Lutetium(III) phosphate (LuPO4) ($E_g$ = 8.27 eV) is an insulator. Cu2Lu has a band gap of 0 eV. It is a metal.